Experimental results

[experimental] Mg2GeO4 (Fd-3m): unit cell = a = 8.25 Å, 10.0 Å³ per atom
[experimental] KH3F4 (R-3c): unit cell = a = 7.46 Å, c = 11.82 Å
[experimental] LaCo9Ge4 (I4/mcm, polycrystal, 295 K): unit cell = a = 7.98 Å, c = 11.87 Å
[experimental] Zr3O (R-3c): unit cell = a = 5.63 Å, c = 15.59 Å, 17.8 Å³ per atom